| Compound | Eg (eV) |
|---|---|
| calcium tantalum oxynitride | 2.4 |
| Ca5Mg4(VO4)6 | 2.59 |
| calcium indium sulfide | 1.98 |
| calcium selenide | 3.85 |
| calcium chloride (CaCl2) | 10.5 |
| Ca(ZnSb)2 | 0.26 |
| CaNi2As2 | 0 |
| Ca2Os2O7 | 0.24 |
| CBTi | 3.36 |
| calcium oxide | 7.0 |